ZrS3 (P21/m): Wavelength of the excitonic absorption maximum at the Ti-rich end of Zr1-xTixS3; it rises monotonically (a red shift) from 500.0 nm at the ZrS3 end as Ti replaces Zr over the whole range 0 < x < 1 | measured | value 960 nm
Mo (Im-3m, film): In-plane lattice parameter a of the tetragonally distorted V layers in one single-crystal Mo/V(001) superlattice, with about 1/3 of the coherency strain relaxed (absolute value; layer thicknesses not stated in the abstract read) | measured | value 0.305 nm
Ga2O3 (C2/m): Approximate wavelength of the absorption edge for light polarised along b in beta-Ga2O3 grown with 0.20% Ca (relative to Ga) in the melt; no significant shift from the undoped crystal | measured | value 250 nm
LaB6 (Pm-3m, powder): Wavelength of the optical absorption minimum (the transmission window near the plasma edge) of nanocrystalline LaB6 powder with 80% of the La replaced by Ba; Ba shifts it to longer wavelength, from 622 nm in undoped LaB6 | measured | value 780 nm